The band-gap energy is 0 eV for AgMg3, 1.63 eV for CsAgSe4, 2.42 eV for CsAgCdS2, 0.93 eV for Cu0.75Ag0.2InTe2, 2.8 eV for AgGaGeS4, 3.12 eV for NbAgSe2O7, 1.85 eV for AgAlSnSe4, 1.95 eV for Ag0.5In0.5ZnS2, 2.6 eV for Rb2AgPS4 and 2.92 eV for AgH3C4IN.